For Sr2InO3CuS, E_g = 2.29 eV. ErCrO3 is characterized by a band gap of approximately 3.28 eV.